The valence and conduction bands of LiGe2N3 are separated by 4.16 eV.

What is the energy gap of Cu1.95Zn1.00Ge0.37Si0.64Se4? It is 1.78 eV.

Niobium digermanide (NbGe2) has no energy gap: it is a metal.

The energy gap of EuGePt is 0 eV, as it is metallic.

Another example is Cu2EuGeSe4, with an energy gap of about 1.74 eV.

HfGe has no energy gap: it is a metal.